Cd0.2595Hg0.7405Te is a narrow-gap material with a band gap of about 0.16 eV.

KHgAs and Ag2HgSnS4 have band gaps of 0.14 and 1.38 eV, respectively.

What is the band gap of Hg3AsS4Br? It is 2.43 eV.

Cu2HgSnS4 is a semiconductor. Its band gap is approximately 0.9 eV.

The band gap of KHg2 is 0 eV, as it is metallic.